Thallium indium diselenide (TlInSe₂) is a semiconductor with a bandgap of around 1.21 eV.

Another example is (TaSe₄)₂I, with a bandgap of 0.26 eV.

How wide is the bandgap in silver aluminium diselenide (AgAlSe₂)? It's around 2.55 eV.

Zn0.11Cd0.89Se has a bandgap of about 1.82 eV.